compound, source, unit cell
CsHSO4 (P21/c), measured, "a = 7.781 Å, b = 8.147 Å, c = 7.722 Å"
Ba4TiAs4 (P-43n), measured, "a = 13.469 Å, 33.94 Å³ per atom"
"SrB4H20N2 (Aea2, 344 K)", measured, "a = 8.593 Å, b = 13.689 Å, c = 8.501 Å, 9.26 Å³ per atom"
CaAg0.33Zn0.67 (P21/m), measured, "a = 6.104 Å, b = 4.485 Å, c = 11.957 Å"
"BaCo2As2 (I4/mmm, ThCr2Si2-type body-centred tetragonal)", measured, "a = 3.957 Å, c = 12.67 Å"
Nb2FeO6 (Pbcn), measured, "a = 14.266 Å, b = 5.733 Å, c = 5.05 Å, 11.47 Å³ per atom"
YF3 (Pnma), measured, "a = 6.353 Å, b = 6.85 Å, c = 4.393 Å, 11.95 Å³ per atom"
"ZnPH5CNO4 (C2/c, 293 K)", measured, 9.42 Å³ per atom